The energy gap is 2.0 eV for magnesium germanium phosphide (MgGeP2), 7.1 eV for gallium phosphate (GaPO4), 3.55 eV for BaNb2P2O11, 2.27 eV for manganese selenophosphate (MnPSe3), 3.37 eV for MgTi2(PO5)2 and 1.3 eV for SrP2.